Reported measurements

- Fe3S4 (C2/m): unit cell (experimental) c = 5.93 Å
- UH14C3S2N2O11 (P2/c, 150 K): unit cell (experimental) 9.48 Å³ per atom
- FeH8C6N4O3 (P-1, 110 K): unit cell (experimental) 10.95 Å³ per atom
- C9H7BrN2O4 (P21, 296 K): unit cell (experimental) 11.39 Å³ per atom
- Ce3Tl (Pm-3m): unit cell (experimental) a = 5.011 Å, 31.46 Å³ per atom
- PbSe (Fm-3m): unit cell (experimental) a = 6.126 Å
- LiMgBi (F-43m): unit cell (experimental) a = 6.74 Å
- SrPr2O4 (Pna21): unit cell (experimental) a = 10.19 Å, b = 12.24 Å, c = 3.56 Å, 15.86 Å³ per atom
- RbSm2CuSe4 (Cmcm, 153 K): unit cell (experimental) a = 4.183 Å, b = 14.308 Å, c = 14.439 Å
- KMnF4 (P21/c, powder, 291 K): unit cell (experimental) a = 5.789 Å
- CaRh2Si2 (I4/mmm, powder): unit cell (experimental) a = 4.07 Å
- BaCuF4 (Cmc21): unit cell (experimental) a = 4.476 Å, b = 13.972 Å, c = 5.551 Å
- LaFeO3 (Pnma, powder, orthorhombic perovskite): unit cell (experimental) a = 5.559 Å, b = 7.862 Å, c = 5.56 Å
- C4H7O8V (P-1): unit cell (experimental) 9.94 Å³ per atom
- EuSe (Fm-3m): unit cell (experimental) a = 6.191 Å
- Ir0.43Cr0.57O2 (P42/mnm, 83 nm): unit cell (experimental) a = 4.472 Å, c = 3.056 Å
- MgV2O6 (C2/m, powder, monoclinic brannerite-type): unit cell (experimental) a = 9.296 Å, b = 3.5 Å, c = 6.741 Å
- KPH3O4F (P21/c, 250 K): unit cell (experimental) 11.91 Å³ per atom
- HoGa3(BO3)4 (R32): unit cell (experimental) a = 9.441 Å, c = 7.433 Å
- (Y0.2Dy0.2Ho0.2Er0.2Yb0.2)3Al5O12 (Ia-3d, powder, cubic garnet): unit cell (experimental) a = 11.992 Å
- AgPt3 (Pm-3m): unit cell (experimental) a = 3.9 Å, 14.83 Å³ per atom
- GaTe (P63/mmc, film): unit cell (experimental) c = 16.38 Å
- Cs5Cu3I2Cl6 (Cmcm, 300 K): unit cell (experimental) a = 16.896 Å, b = 9.14 Å, c = 14.033 Å, 33.86 Å³ per atom
- Ge0.8Sn0.2Bi2Te4 (R-3m, 300 K): unit cell (experimental) a = 4.338 Å, c = 41.288 Å